Some typical values of the band gap are 0.3 eV for RuSb₂, 1.9 eV for Si₄P₄Ru, 0 eV for URu₄B₄ and 1.36 eV for RuS1.95.